| Material | Eg (eV) |
|---|---|
| Tl₂HgGeSe₄ | 1.28 |
| Cd0.277Hg0.723Te | 0.2 |
| Cs₂HgSe₂ | 2.9 |
| HgS | 2.0 |
| Hg | 0 |
| Cu₂HgSnS₄ | 0.9 |
| Rb₂Hg₆S₇ | 1.55 |
| RbHg | 0 |
| Hg₃Te₂Br₂ | 2.7 |
| Hg₃AsS₄Br | 2.43 |